Reported measurements

Experiment gives CdTe (F-43m, 298 K) a heat capacity of 50 J/(mol K).